| Material | Gap (eV) |
|---|---|
| AuTl | 0 |
| In2Au | 0 |